Forbidden gap
- InAs0.66P0.34: 0.7 eV
- InPb: 0 eV
- Li₂In₂GeS₆: 3.45 eV
- SmInO₃: 4.12 eV
- Ba3In2O5Cu2S0.5Se1.5: 1.44 eV
- indium: 0 eV